## Ce2MnN3 (Immm)
Measured results
unit cell: a = 3.445 Å, b = 3.75 Å, c = 12.46 Å, 13.41 Å³ per atom

## KCrF3 (C2/m, powder, 10 K)
Measured results
unit cell: b = 8.587 Å

## BaZnBi2 (I4/mmm, powder, tetragonal, isostructural with SrMnBi2)
Measured results
unit cell: a = 4.853 Å, c = 22.011 Å

## La3SmNi14 (R-3m, 3-layer polytype)
Measured results
unit cell: a = 5.046 Å, c = 36.865 Å

## CsInTe3O8 (P-1, 298 K)
Measured results
unit cell: 17.95 Å³ per atom

## Rb2LiDyBr6 (I4/mmm)
Measured results
unit cell: a = 7.699 Å, c = 11.032 Å, 32.70 Å³ per atom

## RbAgO (I-4m2)
Measured results
unit cell: a = 10.086 Å, c = 5.792 Å, 24.55 Å³ per atom

## AgAlTe2 (I-42d)
Measured results
unit cell: c = 11.85 Å

## Ba3CoIr2O9 (P63/mmc, 6-layer polytype, powder, 295 K)
Measured results
unit cell: a = 5.764 Å, c = 14.295 Å

## MnCuO2 (C2/m)
Measured results
unit cell: 11.38 Å³ per atom

## RbIn2Au4 (I4/mcm, 293 K)
Measured results
unit cell: a = 8.835 Å, c = 8.274 Å, 23.06 Å³ per atom

## CsNb2PSe10 (Pc, 293 K)
Measured results
unit cell: 27.34 Å³ per atom